Table 5. Band gap of some solids
Material	E_g (eV)
MnGa4	0
GaNb4Se8	0.12
GaMo3	0
GaZr2	0
Ga0.51In0.49P	1.9
CaGa2S4	4.2